| Compound | $E_g$ (eV) |
|---|---|
| RuPAs | 0.8 |
| LaPt3P | 0 |
| RuP4 | 0.38 |
| Cu3PSe4 | 1.35 |
| Rh2P | 0 |
| CuP2 | 1.55 |
| Cs4GeP4S12 | 3.1 |
| Sn3PO5F | 3.62 |
| BaPtP | 0 |
| LiNiPO4 | 5.1 |